NiPS3
Band gap: 1.6 eV

Ni3P
Band gap: 0 eV

Ni12P5
Band gap: 0 eV

Ni3V2O8
Band gap: 2.29 eV